| Material | Band gap (eV) |
|---|---|
| CuGaS1.5Se0.5 | 2.29 |
| CuInSnSe4 | 0.71 |
| copper indium disulfide (CuInS2) | 1.53 |
| CuFe2Ge2 | 0 |